composition & method & value [muB] \\
\hline
Na3Co2SbO6 (C2/m, polycrystal): Saturation moment per Co (spin plus orbital, powder average) at 2 K with the spins driven parallel by a field above 5 T, after removing the linear Van Vleck term & experiment & 2.27 \\
Ba(MnGe)2 (I4/mmm, powder, 270 K): Ordered magnetic moment per Mn atom at 270 K in the collinear G-type antiferromagnetic state of BaMn2Ge2 (neighbouring Mn spins antiparallel within each (001) plane and between adjacent planes, moments along c) & experiment & 3.6 \\
AlCrCo2 (Fm-3m, polycrystal): Magnetic moment per Fe atom, parallel to the Co moments, in Co2CrAl with 40% of the Cr replaced by Fe (Co2Cr0.6Fe0.4Al) & experiment & 2.64 \\
MnAsRh (P-62m, 200 K): Ordered moment per Mn atom, lying in the basal plane, at 200 K in the collinear antiferromagnet AF II (ferromagnetic (001) Mn planes stacked antiparallel, period 2c; Néel temperature 238 K) & experiment & 2.1 \\
Sr(MnAs)2 (P-3m1, 5 K): Ordered moment per Mn atom at 5 K in the collinear Néel antiferromagnetic state of SrMn2As2 (moments in the ab plane, antiparallel from one Mn plane to the next, magnetic cell equal to the chemical cell); uncertainty 0.2 muB & experiment & 3.6 \\
Fe (Im-3m): Approximate value to which the local magnetic moment on an Fe atom rises as Co is substituted into body-centred cubic iron, from 2.2 muB in pure Fe (the Co content at which it is reached is not stated) & experiment & 3 \\
Mn5Si3 (P63/mcm, powder, 20 K): Magnitude of the ordered moment at 20 K on the first of two magnetically distinct 4d chain sites (site average, about 76% Fe and 23% Mn) in antiferromagnetic Mn3Fe2Si3, with 40% of Mn replaced by Fe & experiment & 0.89 \\
Cr3Te4 (C2/m, 2 K): Net magnetisation per Cr atom in the field-aligned ferromagnetic state at 2 K and 9 T, where it is not yet fully saturated & experiment & 2.65 \\
MnPd3 (I4/mmm, powder): Ordered moment per Mn atom (uncertainty 0.2) in antiferromagnetic MnPd3, below its ordering temperature of 170 K & experiment & 4 \\
La(MnGe)2 (I4/mmm, polycrystal, 4.2 K): Net magnetisation per Mn atom of conical LaMn2Ge2 at 4.2 K and 1.5 T (the ferromagnetic component only, not the full Mn moment) & experiment & 1.45 \\
MnGe (P213, powder, 1.8 K): Ordered moment per Mn atom of B20 MnGe at 1.8 K in zero field, refined as a constant-moment helix with k = (0,0.165,0); multi-k hedgehog and meron models fit equally well and give the same root-mean-square moment & experiment & 1.814 \\
Mn3GaN (Pm-3m, powder, 6 K): Ordered moment per Mn atom in the noncollinear triangular (Gamma5g) antiferromagnetic state at 6 K, in Ga- and N-deficient Mn3Ga0.95N0.94 & experiment & 2.68 \\
Ni2GeO4 (Fd-3m, powder, 1.5 K): Ordered moment per Ni on the kagome (111) planes (three of every four Ni) at 1.5 K, in the k = (1/2,1/2,1/2) antiferromagnet whose spins are parallel within a plane and reverse from one kagome plane to the next & experiment & 2.29 \\
Cs(MnP)2 (I4/mmm, powder, 300 K): Ordered moment per Mn atom at 300 K in CsMn2P2, where neutrons still see C-type antiferromagnetic order (nearest Mn neighbours in a plane antiparallel, adjacent Mn planes parallel, moments along c) & experiment & 2.29 \\
CeB6 (Pm-3m, powder, 1.4 K): Antiferromagnetically ordered moment per rare-earth site (average over Ce and Nd) at about 1.4 K in Ce0.6Nd0.4B6, with 40% of Ce replaced by Nd, as the vector sum of the incommensurate and (0,0,1/2) components & experiment & 1.15 \\
YbMnSb2 (P4/nmm, 2 K): Ordered moment per Mn atom at 2 K in the C-type antiferromagnetic ground state (nearest neighbours antiparallel in the ab plane, parallel stacking along c, moments along c) & experiment & 3.48 \\
Cr (Im-3m): R.m.s. ordered spin-density-wave moment per Cr atom at 6.7 GPa and below 8 K, reduced from about 0.4 muB at ambient pressure; obtained from the fourth root of the charge-density-wave X-ray intensity relative to ambient pressure & experiment & 0.12 \\
Al(FeB)2 (Cmmm, powder, 2 K): Saturation moment at 2 K per transition-metal atom (Fe/Mn average) with Mn on 50% of the Fe sites; 1.19 muB without Mn & experiment & 0.454 \\
CoPt (P4/mmm): Ordered moment induced on each Pt atom in ferromagnetic L1_0 CoPt (positive = parallel to the Co moments); the higher of two quoted experimental values & experiment & 0.3 \\
MnO2 (Fd-3m, powder): Ordered moment per Mn atom in the antiferromagnetic state of spinel-type λ-MnO2 (collinear model, propagation vector (1/2 1/2 1/2), 128 Mn per magnetic cell); uncertainty 0.09 muB & experiment & 2.78 \\
SrCu2O3 (Cmmm): Spontaneous staggered (antiferromagnetic) Cu moment in the region midway between impurities, in the impurity-induced ordered state of Ni-doped SrCu2O3 (samples with 1-3% Ni on Cu); one approximate value reported for Ni- and Zn-doped samples alike, the moment varying in space nearer the impurity & experiment & 0.041 \\
Th(MnSi)2 (I4/mmm, 80 K): Ordered moment per Mn atom in ThMn2Si2 at 80 K, in its observed collinear antiferromagnetic order: ferromagnetic (001) Mn planes stacked up-down-up-down along c, with moments along c (a round figure, quoted jointly for ThMn2Si2, ThMn2Ge2 and CeMn2Si2) & experiment & 2 \\
Fe (Fm-3m): Moment per Pt atom in disordered fcc Fe with 25 at.% Pt, positive meaning parallel to the Fe moments (2.75 muB each); inferred from bulk magnetization rather than measured site by site & experiment & 0.45 \\
Ti2O3 (R-3c): Local moment gS (about 1.4 muB, not the sqrt(S(S+1)) form) per V substituted for Ti, i.e. per Ti-V dimer, in metallic (Ti1-xVx)2O3. One approximate value for the doping series, from Curie-Weiss fits; the nearly saturated magnetization at 2 K and 14 T for x = 0.04 and 0.10 is reported to agree with it & experiment & 1.4 \\
Sr2Cr3(AsO)2 (I4/mmm, powder): Low-temperature saturated ordered moment per Cr in the CrO2 planes (2a site); checkerboard antiferromagnetic order within each plane, moments along c & experiment & 3.34 \\
Fe3N (P6322, nanostructure, 2 K): Average saturation moment per Fe atom at 2 K in ferromagnetic ε-Fe3N nanoparticles about 15 nm across & experiment & 1.5 \\
Sr2Mn3(AsO)2 (I4/mmm, powder): Ordered moment at 4 K per Mn in the Mn-pnictogen layers (G-type antiferromagnet), reported as one value for both Sr2Mn3As2O2 and Sr2Mn3Sb2O2, in which all As is replaced by Sb & experiment & 3.4 \\
NaMnF4 (P21/c, powder, 4 K): Ordered moment per Mn atom at 4 K in the antiferromagnetic state (magnetic cell doubled along a, spins about 16° out of the layer plane) & experiment & 3.52 \\
Ni (Fm-3m): Approximate low-temperature saturation moment per Ni atom in ferromagnetic (parallel-spin) pure nickel & experiment & 0.6 \\
Fe (Im-3m): Local magnetic moment on a dilute substitutional Co atom in bcc iron (positive means parallel to the Fe moments) & experiment & 1.9 \\
La(MnGe)2 (I4/mmm, powder, 2 K): Antiferromagnetic spiral (helical) component of the Mn moment in the conical state of LaMn2Ge2 (lying in the ab plane, antiparallel between neighbours of one Mn plane), per Mn atom at 2 K & experiment & 2.6 \\
Ca2CoSi2O7 (P-421m, 2 K): Ordered moment per Co atom at 2 K in the collinear antiferromagnetic state (propagation vector zero, spins along <100>), from a single crystal; uncertainty 0.2 muB & experiment & 3.1 \\